Measured properties

formula	unit cell (lab-measured)
CrH12PdN4O4 (I41/amd)	a = 7.32 Å, c = 15.29 Å, 9.3 Å³ per atom
InAs (F-43m)	a = 6.04 Å, 27.5 Å³ per atom